Cu2ZnSnS1.84Se2.16 has a 1.27 eV band gap. Take the band gap of Zn₄In₂S₇ to be about 2.79 eV. With a band gap of 3.8 eV, Gd₂TiZnO₆ is a wide-gap material. Li0.9Zn0.1Ge1.9Ga0.1N3 has a band gap of 3.72 eV.